Reported measurements

compound	standard entropy (experimental) [J/(mol K)]
KBrO3 (R3m, 298.15 K)	149.2
TlAg9Te5 (R-3c, 298 K)	809.5
NaUO3 (Pnma, 298.15 K)	132.8
Y(HO)3 (P63/m, 298.15 K)	99.19